The conduction band of Sr₂Sb₂Se₃O₂ lies 1.72 eV above its valence band. Ti0.997V0.003O2 is characterized by a band gap of 3.16 eV. What is the band gap of La₂O₃? It is around 6.0 eV. The accepted value for the band gap of Gd₂CuO₄ is approximately 1.41 eV.